WO₃
Gap: 2.7 eV

LaFe0.5Mo0.5O3
Gap: 2.03 eV

Y0.667Cu3Ti4O12
Gap: 1.8 eV

CdSiO₃
Gap: 5.1 eV

Lu₃NbO₇
Gap: 3.8 eV

LiNb₃O₈
Gap: 3.71 eV